The gap is 0.6 eV for FeAsSe and 4.88 eV for Li₂Cd₃(SeO₃)₄.